Bi2Pb has no energy gap: it is a metal. Another example is Bi4Br3IO4, with an energy gap of approximately 2.02 eV. How wide is the energy gap in KBi3S5? It's approximately 1.26 eV. BiI0.3Br0.7's energy gap is about 0.2 eV.